- MgCl2 (R-3m, 298 K): formation enthalpy (experimental) -640 kJ/mol
- K2S2 (P-62m, powder, 298.15 K): formation enthalpy (experimental) -432 kJ/mol
- LaF3 (P-3c1, 298.15 K): formation enthalpy (experimental) -1700 kJ/mol
- AlFe0.5Ni0.5 (Pm-3m): formation enthalpy (experimental) -89 kJ/mol
- Fe2O3 (R-3c, hexagonal hematite): formation enthalpy (experimental) -823 kJ/mol
- YC2 (I4/mmm): formation enthalpy (experimental) -91 kJ/mol
- La4Pb3 (I-43d, 300 K): formation enthalpy (experimental) -489.1 kJ/mol
- FeAs2 (Pnnm, powder): formation enthalpy (experimental) -86 kJ/mol
- La2O2C2 (C2/m): formation enthalpy (experimental) -1339 kJ/mol
- CuCrO2 (R-3m, powder, delafossite 3R, 298 K): formation enthalpy (experimental) -670.8 kJ/mol
- CaWO4 (I41/a, 298 K): formation enthalpy (experimental) -1645 kJ/mol
- PbSiO3 (P2/c, 298.15 K): formation enthalpy (experimental) -1145 kJ/mol
- MgCl2 (R-3m, 298 K): formation enthalpy (experimental) -641.7 kJ/mol
- KUF6 (C2/m, 298.15 K): formation enthalpy (experimental) -2715 kJ/mol
- FeCl2 (R-3m, 298 K): formation enthalpy (experimental) -341.8 kJ/mol
- CePO4 (P21/c, powder, 298 K): formation enthalpy (experimental) -1964 kJ/mol
- Li17Si4 (F-43m, powder, 298 K): formation enthalpy (experimental) -466.2 kJ/mol
- Mo5Si3 (I4/mcm, 298 K): formation enthalpy (experimental) -310.6 kJ/mol
- La3Al11 (Immm, powder): formation enthalpy (experimental) -574 kJ/mol
- CaCO3 (R-3c, 298.15 K): formation enthalpy (experimental) -1208 kJ/mol
- Ag3AsS3 (R3c, powder, 298 K): formation enthalpy (experimental) -121.4 kJ/mol
- Cs2NpCl6 (P-3m1, 298.15 K): formation enthalpy (experimental) -1976 kJ/mol
- Co2TiGa (Fm-3m, give or take 0.027, at 298 K, by direct synthesis calorimetry): formation enthalpy (experimental) -217 kJ/mol
- WO2 (P21/c): formation enthalpy (experimental) -589.9 kJ/mol